How wide is the band gap in diyttrium trisulfide (Y₂S₃)? It's approximately 2.58 eV.

YMg₂Cu₉ is a metal, with no band gap.